Some typical values of the forbidden gap are 3.46 eV for calcium bismuth niobate (CaBi₂Nb₂O₉), 3.64 eV for BaNbO(IO₃)₅, 3.9 eV for La₃NbO₇, 4.01 eV for LiNb0.11Ta0.89O3, 1.0 eV for niobium(V) iodide and 0 eV for diniobium nitride.